Consider Li0.016Ni0.984O, which has a band gap of 3.85 eV.

For Sc3NiC4, the band gap is zero.

The band gap in NdNiO3 amounts to around 0.2 eV.

Another example is Ca2NiOsO6, with a band gap of 0.33 eV.